Table 7. Bandgap of some solids
Material	Eg (eV)
ZnDy₂S₄	3.1
dysprosium orthovanadate (DyVO₄)	3.72